Measured properties

compound, source, value [GPa per 10 at.% Al]
"Ni (Fm-3m): Change in the single-crystal Young's modulus along <100> of fcc Ni for each 10 at.% Al in solid solution (negative means softer), from a linear fit to measurements on 0, 12.69 and 14.69 at.% Al, the alloys taken only at high temperatures where they are single phase", measured, -4.504